Cd2NF
Band gap: 2.48 eV

SrSiN2
Band gap: 4.2 eV

V2GeN
Band gap: 0 eV

Zr3N4 (I-43d)
Band gap: 1.6 eV

tantalum mononitride (TaN)
Band gap: 0 eV

Ni3CuN
Band gap: 0 eV